Measured properties

compound, source, pressure derivative of the bulk modulus
"Sn3N4 (Fd-3m, by x-ray diffraction under pressure, on a nanocrystalline powder)", measured, 3.97
"SrWO4 (I41/a, give or take 0.9, at room temperature, by x-ray diffraction under pressure, on a powder)", measured, 5.2
"Zn (P63/mmc, at room temperature, by x-ray diffraction under pressure, on a polycrystal)", measured, 5.6
"MgWO4 (P2/c, by high-pressure x-ray diffraction, on a powder)", measured, 4.5
"Fe (Im-3m, by ultrasonic measurement)", measured, 5.29
"TiBrO (Pmmn, at room temperature, by x-ray diffraction under pressure, on a powder)", measured, 6.9
"TiClO (Pmmn, at room temperature, by x-ray diffraction under pressure, on a powder)", measured, 6.7